CaMg2N2
Gap: 3.2 eV

Na2Ca2(CO3)3
Gap: 6.05 eV